Laboratory data

| formula | band gap [eV], experimental |
|---|---|
| Ga0.995Si0.005Se (P63/mmc, nanostructure, 8 layers, deep-level optical spectroscopy and steady-state photocapacitance, 20 K) | 2.16 |
| BiCuSeO (P4/nmm, powder, tetragonal ZrCuSiAs type, UV-Vis diffuse reflectance, 300 K) | 0.8 |
| Cs3Sb2Cl9 (P321, powder, diffuse reflectance) | 2.96 |
| LaMg6Ga6S16 (P-6, powder, hexagonal, UV-vis-NIR diffuse reflectance) | 3.0 |
| Ba2V2O7 (P-1, powder, UV-visible absorption edge) | 3.09 |
| Sr2ZnCu2(SeO)2 (I4/mmm) | 2.2 |
| CuSbS2 (Pnma, film, chalcostibite, FTIR transmission and reflection, 300 K) | 1.55 |
| SbI3 (R-3, optical absorption, 295 K) | 2.1 |